Table 7. Gap of some solids
Material	Eg (eV)
HoFe0.5Cr0.5O3	1.94
zinc manganite	1.7